Forbidden gap
- CdTm2S4: 2.4 eV
- TmNiSb: 0.26 eV